KSrPS4 (E_g = 3.92 eV) is a wide-gap material.

For strontium gallate (SrGa2O4), the band gap is 4.7 eV.

Strontium bismuth tantalum oxide exhibits a band gap of 4.0 eV.

SrCr2As2 is a metal (E_g = 0 eV).

What is the band gap of Sr2CdGe2OS6? It is about 3.13 eV.

The accepted value for the band gap of SrNb2V2O11 is 2.01 eV.